SrCuO2 is a semiconductor. Its band gap is around 1.42 eV.

Cu2CdGeS4 ($E_g$ = 2.05 eV) is a semiconductor.

The conduction band of Cu3YTe3 lies 0.72 eV above its valence band.

Cu2O is characterized by a band gap of approximately 2.1 eV.